| compound | value [K], lab-measured |
|---|---|
| Sr(GePd)2 (I4/mmm): Bulk superconducting transition temperature with 10% of the Pd replaced by Pt (SrPd1.8Pt0.2Ge2), raised from 3.2 K in undoped SrPd2Ge2 | 3.6 |
| FeB (Pnma): Ferromagnetic Curie temperature of unsubstituted beta-FeB (x = 0 reference for Fe1-xNixB) | 590 |
| MgB2 (P6/mmm): Lowering of the superconducting transition temperature of MgB2 when 3% of the Mg is replaced by Co (positive means lower than undoped), as quoted from Shi et al. 2008 | 2.8 |
| Ag2Se (P212121, polycrystal): Upper end of the narrow range (407 to 410 K) within which the orthorhombic-to-cubic (superionic) transition temperature stays as Te replaces Se in orthorhombic Ag2Se1-xTex (x from 0 up to about 0.7). It is the temperature itself, not a shift; the text gives no value for each x | 410 |
| Fe3GeTe2 (P63/mmc, powder): Ferromagnetic Curie temperature of Fe2.87GeTe2, with 0.13 vacancies per formula unit on the 11-fold Fe(2) site | 203 |
| Al(FeB)2 (Cmmm): Antiferromagnetic Neel temperature, above the ferromagnetic transitions, with Mn on 36% of the Fe sites | 320 |
| Na (Im-3m): Approximate temperature below which bcc Na partly transforms martensitically to a hexagonal close-packed structure on cooling at ambient pressure | 36 |
| BaCo2As2 (I4/mmm): Upper limit on any magnetic ordering temperature, not a transition: the crystal stays paramagnetic, with magnetization linear in field and no hysteresis or spontaneous Co moment, down to this lowest measured temperature | 1.8 |
| CoB (Pnma): Ferromagnetic Curie temperature of Co0.4Mn0.6B, that is CoB with 60% of the Co replaced by Mn | 459 |
| EuO (Fm-3m, film, 2 nm): Ferromagnetic Curie temperature of a 2 nm thick EuO film, lowered from the bulk's 69 K | 41 |
| Mn3Ge (I4/mmm): Temperature near which tetragonal D022 Mn3Ge transforms to hexagonal D019 on heating, with 0.09 excess Mn per formula unit in place of Ge (Mn3.09Ge0.91), up from 858 K with 0.03 excess Mn | 928 |
| Mn2Sb (P4/nmm): Curie temperature of Mn2Sb: paramagnetic above, ferrimagnetic below, with unequal Mn(I) and Mn(II) moments antiparallel | 550 |
| Mn (I-43m, film): Néel temperature (antiferromagnetic order) of an evaporated α-Mn film with nominally 0.5 at.% V, down from 90 K in pure α-Mn films | 82 |
| EuO (Fm-3m, film, 3 nm): Ferromagnetic Curie temperature of a 3 nm thick EuO film, lowered from the bulk's 69 K | 58 |
| CuSiO3 (Pmma): Spin-Peierls transition temperature (dimerisation of the Cu chains into a non-magnetic singlet state) of CuSi1-xGexO3 at x = 1, the isostructural end member CuGeO3 with all Si replaced by Ge | 14.1 |
| MnO2 (Fd-3m, powder): Néel temperature of spinel-type λ-MnO2: long-range antiferromagnetic order with propagation vector (1/2 1/2 1/2) sets in below it | 32 |
| Sr (Fm-3m): Temperature at which Sr changes from fcc (stable below) to bcc (stable above) on heating at ambient pressure, corrected for residual hydrogen; no hcp phase appears in the pure metal | 828 |
| Ba2Y(CuO2)4 (Cmmm, polycrystal): Superconducting transition temperature (onset of the resistance drop) of YBa2Cu4-xLixO8 with x = 0.08 Li in place of Cu, down from 83 K without Li | 75 |
| TiSi2 (Fddd, film): Lower bound on the drop in the C49-to-C54 transformation temperature of TiSi2 films when the Ti is alloyed with a small amount of Ta (alloys of 1 to 20 at.% studied): lowered by more than 100 K against pure Ti (positive means lower; a kinetic temperature on ramp heating, not an equilibrium one) | 100 |
| Fe3Si (Fm-3m): Ferromagnetic Curie temperature of Fe3-xMnxSi with x = 0.75 Mn in place of Fe, down from 803 K in Fe3Si | 375 |
| Cr (Im-3m, polycrystal): Néel temperature (commensurate antiferromagnetic order) of bcc Cr with 12.2 at.% Fe, down from 311 K in pure Cr | 115 |
| Ti2CuS4 (Fd-3m): Ferromagnetic Curie temperature of spinel CuCr1.16Ti0.84S4 (58% of the Ti in CuTi2S4 replaced by Cr), which becomes a re-entrant spin glass at lower temperature | 55 |
| Ba2MnZn2(AsO)2 (I4/mmm, polycrystal): Curie-Weiss temperature theta of the Mn spins, from a fit of chi = C/(T - theta) above 140 K (negative means net antiferromagnetic exchange; not an ordering temperature) | -41 |
| LaB6 (Pm-3m, powder): Superconducting transition temperature of LaB6 with half of its La replaced by Y (La0.5Y0.5B6), uncertainty 0.1 K; it rises with Y content, from about 0.1 K quoted for pure LaB6 to 6.0 K measured for YB6 | 1.6 |